Bandgap
- B2OsY: 0 eV
- iron pyroborate (Fe2B2O5): 3.6 eV
- cesium triborate: 7.42 eV
- CeBRh3: 0 eV